Reported measurements

- Nb3Ga (Pm-3n): unit cell (experimental) a = 5.16 Å, 17.2 Å³ per atom
- BaH4(BrO)2 (C2/c, 297 K): unit cell (experimental) a = 10.43 Å, b = 7.2 Å, c = 8.38 Å
- Ca2MnReO6 (P21/c, powder, monoclinic double perovskite, 300 K): unit cell (experimental) a = 5.43 Å, b = 5.63 Å, c = 7.76 Å
- BH2C2NClF3 (P-1, 173 K): unit cell (experimental) 13.0 Å³ per atom
- V2CoH4O8 (Pnma, 273 K): unit cell (experimental) a = 5.57 Å, b = 10.69 Å, c = 11.86 Å, 11.8 Å³ per atom
- Er(IO3)3 (P21/c): unit cell (experimental) a = 8.69 Å, b = 5.95 Å
- Sm4Br6O (P63mc, 293 K): unit cell (experimental) c = 7.54 Å
- KEuPSe4 (P21/m, 173 K): unit cell (experimental) 29.3 Å³ per atom